| Compound | Band gap (eV) |
|---|---|
| Gd2InSbO7 | 2.9 |
| KGd(WO4)2 | 4.3 |